La2Sn2O7 possesses a bandgap of 4.5 eV. What is the bandgap of LaRu4P12? It has none, as it is a metal. LaBi2ClO4 possesses a bandgap of 2.79 eV. With a bandgap of around 4.82 eV, LaOI is a wide-gap material. LaCo2P2 has no bandgap: it is a metal. La2Sb is a metallic conductor, and has no bandgap. La2Se3's bandgap is around 2.3 eV. Ir2La is a metal (E_g = 0 eV). LaSi10 is a metal, with no bandgap. La3Tl has no bandgap: it is a metal.